Eg(cadmium chromium sulfide) = 1.6 eV.

Gadolinium sulfofluoride (GdSF) is a semiconductor with a bandgap of around 2.53 eV.

How wide is the bandgap in KAgCdS2? It's approximately 1.92 eV.

It takes about 3.3 eV to lift an electron across the bandgap of boron thiophosphate (BPS4).

Thallium gallium sulfide is a semiconductor with a bandgap of 2.45 eV.

Eg(Mg(ScS2)2) = 3.0 eV.

Cu2Sn3S7 is a semiconductor. Its bandgap is around 0.93 eV.

How wide is the bandgap in Li2BaSnS4? It's approximately 3.07 eV.

The bandgap of La5As2S9Cl3 is around 2.87 eV.

For Zn3GaInS6, Eg = 3.26 eV.